{"formula": "TiC (Fm-3m, for the 2p3/2 line, counted from the Fermi level, by x-ray photoemission, on a single crystal, for Ti)", "source": "lab-measured", "core-level binding energy [eV]": 454.8}
{"formula": "SrTiO3 (Pm-3m, for the 3d5/2 line, counted from the valence band's top, by x-ray photoemission, on a Nb-doped single crystal, for Sr)", "source": "lab-measured", "core-level binding energy [eV]": 130.54}
{"formula": "FeP (Pnma, for the 2p3/2 line, counted from the Fermi level, by x-ray photoemission, on a polycrystal, for P)", "source": "lab-measured", "core-level binding energy [eV]": 129.3}
{"formula": "GdNi (Cmcm, for the 2p3/2 line, counted from the Fermi level, at 80 K, by hard x-ray photoemission, on a polycrystal, for Ni)", "source": "lab-measured", "core-level binding energy [eV]": 852.78}
{"formula": "Bi2O2Se (I4/mmm, for the 4f7/2 line, counted from the valence band's top, by x-ray photoemission, on a film, for Bi)", "source": "lab-measured", "core-level binding energy [eV]": 157.94}
{"formula": "PdSe2 (Pbca, for the 3d5/2 line, counted from the valence band's top, by photoemission, on a single crystal, for Pd)", "source": "lab-measured", "core-level binding energy [eV]": 336.6}
{"formula": "ScN (Fm-3m, for the 2p3/2 line, counted from the valence band's top, by x-ray photoemission, on a film, for Sc)", "source": "lab-measured", "core-level binding energy [eV]": 399.1}